{"formula": "KCl (Fm-3m): Migration enthalpy (barrier for one jump) of the K vacancy in KCl, from a fit without long-range Coulomb interactions between defects", "source": "experimental", "value [eV]": 0.79}